NaTaGeO5 (C2/c) by measurement -> unit cell a = 6.843 Å, b = 8.916 Å, c = 7.417 Å
SbH15C6Br2 (P21/c, 100 K) by measurement -> unit cell 11.26 Å³ per atom
C17H19ClN2O3 (C2, 298 K) by measurement -> unit cell 9.49 Å³ per atom
NaCuHfS3 (Pnma, 173 K) by measurement -> unit cell b = 3.691 Å